Y3Pt4Ge13
Gap: 0 eV

UGe3
Gap: 0 eV

GeFe2O4
Gap: 2.3 eV

Pb2GeS4
Gap: 2.29 eV

LaFeSiH
Gap: 0 eV

H2O
Gap: 7.4 eV